CoGa3
Forbidden gap: 0 eV

CoBi3
Forbidden gap: 0 eV

Ca3Co4Sn13
Forbidden gap: 0 eV

CoNi2S4
Forbidden gap: 0 eV

CoS2
Forbidden gap: 0 eV

Co0.3333TiS2
Forbidden gap: 0 eV

Co4La3Sn13
Forbidden gap: 0 eV

CoSb2
Forbidden gap: 0.17 eV

CoTeO4
Forbidden gap: 2.42 eV

CrSbS3
Forbidden gap: 0.9 eV